What is the energy gap of holmium monobismuthide (HoBi)? It has none, as it is a metal. It takes 0.05 eV to lift an electron across the energy gap of LaPdBi. For AgPbBiTe3, Eg = 0.28 eV. Ba2As1.25Bi0.75Se5 exhibits an energy gap of approximately 1.37 eV.